The conduction band of NbCl₅ lies 2.7 eV above its valence band. K₇NbAs₄ (E_g = 1.8 eV) is a semiconductor. Another example is NbO₂F, with a band gap of around 3.2 eV. For Pb₂Nb₂Se₄O₁₅, E_g = 3.15 eV.